Some typical values of the bandgap are 0 eV for PdCrO2, 3.2 eV for copper(I) chromite, 0 eV for Cr2B5 and 0 eV for copper thiochromite.